For Cs₂Sn₂S₆, $E_g$ = 2.44 eV.

C₈Cs is metallic, so its bandgap is 0 eV.

Cs2WO1.3Cl4.7 is a semiconductor with a bandgap of 1.35 eV.

Cs2NaLa0.995Ce0.005Br6 is an insulator whose bandgap is 5.95 eV.

The bandgap is 4.15 eV in CsPbCO₃F, against 3.17 eV in Cs₂UCl₆.

CsGaS₃ is a semiconductor whose bandgap is 2.78 eV.

CsInSnS₄'s bandgap is 2.92 eV.

How wide is the bandgap in CsPb2Cl1.77Br3.23? It's 3.91 eV.

What is the bandgap of Cs₂TiBr₆? It is approximately 1.8 eV.